Ba3In2Cu2S2O5
Band gap: 1.77 eV

CuBi(PSe3)2
Band gap: 1.2 eV

Ti0.995Cu0.005O2
Band gap: 3.17 eV

Cu2Lu
Band gap: 0 eV